Y3Pt4Ge13
Forbidden gap: 0 eV

CePt2In7
Forbidden gap: 0 eV

LaInPt
Forbidden gap: 0 eV

PtSc
Forbidden gap: 0 eV

Cs2PtCl6
Forbidden gap: 2.16 eV

Li2Pt3B
Forbidden gap: 0 eV